Ca2Pb is a narrow-gap material. Its energy gap is around 0.46 eV.

Another example is Ca2Si, with an energy gap of 0.9 eV.

For Ca2Ge7O16, the energy gap is 5.5 eV.

What is the energy gap of Ca2CuO2Cl2? It is 2.04 eV.

CaCl2 is characterized by an energy gap of 10.5 eV.

For Ca3N2, $E_g$ = 1.55 eV.